PbTe has a band gap of 0.31 eV. The band gap of UTeO is 0 eV, as it is metallic. Another example is Sm2Te3, with a band gap of approximately 0.7 eV. The band gap in Pb0.93Sn0.07Te amounts to 0.16 eV. Another example is NdCuTeO, with a band gap of approximately 2.26 eV. For Cd3In2Te6, the band gap is 1.16 eV. Cd0.9482Zn0.0518Te is a semiconductor with a band gap of 1.54 eV. The valence and conduction bands of AgTe are separated by around 0.73 eV. How wide is the band gap in Ga2Se0.6Te2.4? It's 1.2 eV. The valence and conduction bands of MnCd4Te5 are separated by about 1.72 eV.